cadmium bromide (CdBr₂)
Band gap: 4.5 eV

cadmium monoxide (CdO)
Band gap: 0.84 eV

cadmium metasilicate (CdSiO₃)
Band gap: 5.1 eV

Eu(CdSb)₂
Band gap: 0.52 eV

K₂Cd₂Te₃
Band gap: 1.93 eV

cadmium chromium sulfide
Band gap: 1.6 eV

Ca₂CdAs₂
Band gap: 1.0 eV

cadmium metal
Band gap: 0 eV

Cd0.89Mn0.11Te
Band gap: 1.75 eV

Cs₂CdSn₃Se₈
Band gap: 2.16 eV